SnI₂(O₃F)₂
Band gap: 4.08 eV

SnZrSe₃
Band gap: 1.07 eV

Cu₂BaSnSeS₃
Band gap: 1.8 eV

Na₄SnSe₄
Band gap: 2.17 eV

Sn₂P₂Se₆
Band gap: 1.73 eV

PdSn
Band gap: 0 eV

SnO
Band gap: 0.7 eV

Ge0.914Sn0.086
Band gap: 0.59 eV

La₃Sn₅
Band gap: 0 eV

SrCdSnSe₄
Band gap: 1.54 eV